The valence and conduction bands of Hg4BiSe2Cl5 are separated by around 2.53 eV. The conduction band of Cs3Sb2Cl9 lies 3.0 eV above its valence band. CsPbBr2.1Cl0.9 is known to have a forbidden gap of 2.47 eV. Cs2NaVCl6 is a semiconductor. Its forbidden gap is around 2.64 eV.